Band gap
- CdTl₂SnSe₄: 1.39 eV
- RhSe₃: 0.7 eV
- Tl₂HgGeSe₄: 1.28 eV
- CuInGeSe₄: 1.26 eV
- Li₂ZnSnSe₄: 2.0 eV
- SnS1.74Se0.26: 1.92 eV